| Crystal | Eg (eV) |
|---|---|
| Ti2Te2P | 0 |
| LiMgP | 2.43 |
| Na3InP2 | 1.37 |
| boron thiophosphate | 3.3 |
| Mg2PN3 | 5.0 |
| Li3GaP2 | 2.18 |
| FePSe3 | 1.3 |
| rhodium diphosphide (RhP2) | 1.0 |
| PdPAs | 0.45 |
| BaRh2P2 | 0 |